The forbidden gap is 3.24 eV for Bi2Ti4O11, 3.17 eV for CuAl0.75Ga0.25O2, 0 eV for LaCoPO and 5.64 eV for Ba3Lu4O9.